Measured properties

[experimental] ZrAl3 (I4/mmm, 295 K): elastic constant C66 = 102 GPa
[experimental] Ge3Pb5O11 (P3, 298 K): elastic constant C66 = 21 GPa
[experimental] GaS (P63/mmc): elastic constant C66 = 44 GPa
[experimental] Si3N4 (P63): elastic constant C66 = 119 GPa